Cadmium has a gap of 0 eV. It is a metal. The gap in CdTl₂SnSe₄ amounts to around 1.39 eV. The conduction band of Li₄CdGe₂S₇ lies 3.6 eV above its valence band. The gap of Al₂CdSe₄ is 2.95 eV.